| Material | Eg (eV) |
|---|---|
| C5H6IN3O2 | 2.53 |
| CaSnN2 | 2.3 |